The bandgap is 3.78 eV for Rb2ZrCl4Br2 and 0 eV for Y2C2Br2.